Table 6. Band gap of some solids
Material	$E_g$ (eV)
Mn15Si26	0.7
Mn3Ga	0
Tl2Mn2O7	1.6
Mn3SnC	0
GdMnO3	1.2
Sr2MnGe2O7	3.5
ErMnO3	1.6
Mn3B4	0
BiMn2O5	1.2
NiMn	0